With an energy gap of 1.7 eV, KHfCuS3 is a semiconductor.

The accepted value for the energy gap of CsHfCuS3 is about 1.7 eV.

The energy gap in Hf0.3Ti0.7Se2 amounts to about 0.1 eV.

Another example is BaHfN2, with an energy gap of 2.17 eV.